Table 7. Gap of some solids
Material	Eg (eV)
La₂CoIrO₆	0.26
LaGaO₃	4.4
BaLa₄Ti₄O₁₅	3.85
La₃AsS₅Br₂	2.83
LaY	0
LaH₂	0
Ba₂La₂Zn(WO₆)₂	3.75
LaC₂	0
LaFe₄Sb₁₂	0
CoLa₃	0